Some typical values of the bandgap are 0 eV for Tc3Mo, 0 eV for AgMo6S8, 0 eV for Tb2Mo3Si4, 1.6 eV for vanadyl molybdate (VMoO5), 2.7 eV for Ba2MgMoO6, 4.57 eV for sodium molybdate, 2.7 eV for strontium magnesium molybdenum oxide, 3.4 eV for Pb0.4Ca0.3Sr0.3MoO4, 0 eV for In2Mo6Te6 and 0 eV for trimolybdenum phosphide (Mo3P).